Pb₉Sb₂₂S₄₂ is a semiconductor whose band gap is 1.48 eV. KBa₂SnS₄Cl is a semiconductor. Its band gap is 2.3 eV. How wide is the band gap in Pb3.0SBr2.6I1.5? It's 2.33 eV. Ba₂Sb₂O₂S₃ exhibits a band gap of 2.78 eV.